Table 1. Band-gap energy of some solids
Material	E_g (eV)
Bi4O5I2	2.18
BiS2	1.1